Measured properties

formula	unit cell (experimental)
C10H14B2Cl4MnN2O4 (P-1, 100 K)	10.97 Å³ per atom
Ba0.5Sr0.5MnO3 (P63/mmc, 4H hexagonal perovskite, 300 K)	a = 5.553 Å, c = 9.154 Å
YbH7C2P2O8 (P-1, 173 K)	10.39 Å³ per atom
MgCo6Ge6 (P6/mmm)	a = 5.071 Å, c = 7.745 Å, 13.27 Å³ per atom
B5H8C2 (C2/c, 173 K)	8.89 Å³ per atom
Li5Ca7Sn11 (Cmcm, 293 K)	a = 4.667 Å, b = 17.059 Å, c = 31.619 Å, 27.36 Å³ per atom
KC3O4N3 (C2/m, 93 K)	12.27 Å³ per atom
Gd0.4Y0.6Ni3 (R-3m)	a = 4.979 Å, c = 24.478 Å
Ta (P-421m)	a = 10.201 Å, c = 5.308 Å, 18.41 Å³ per atom
Rb4Au6S5 (P-62c)	a = 9.983 Å, c = 9.95 Å, 28.63 Å³ per atom
Cs2TiCu2Se4 (P42/mcm, 153 K)	a = 5.852 Å
CsTa3Se2O12 (P-3m1, 293 K)	a = 5.515 Å, c = 10.571 Å, 15.47 Å³ per atom